Some typical values of the gap are 0 eV for Al2Y, 3.8 eV for YInO3, 6.5 eV for Y3Al5O12 and 0 eV for YHg3.